How wide is the bandgap in Cu1.95Zn1.1Sn0.96Se4? It's around 1.01 eV. Consider La2Co2Se2O3, which has a bandgap of 1.4 eV.